Another example is SrPbO3, with a band gap of around 1.76 eV. CsPbBr1.5Cl1.5 is a semiconductor with a band gap of 2.72 eV. PbSbO2Br is a semiconductor whose band gap is around 2.67 eV. PbTe possesses a band gap of approximately 0.31 eV.